Table 6. Band gap of some solids
Material	$E_g$ (eV)
Ce₃Sb₄Au₃	0.07
Ce₃Sn	0
Ce₃I(SiS₄)₂	2.92
Ce₂RhIn₈	0
CeMg₂Cu₉	0
BaBiClO₂	3.71
Rb₇Sb₃Cl₁₆	3.27
Cs2SnBr4.25Cl1.75	3.33
potassium chlorate (KClO₃)	8.0
tungsten dioxydichloride	2.8